Band gap
- Mo0.91W0.09Te2: 0.98 eV
- Xe: 9.3 eV